| Compound | Band-gap energy (eV) |
|---|---|
| Cs2TeBr6 | 2.2 |
| Bi2Te2.1Se0.9 | 0.33 |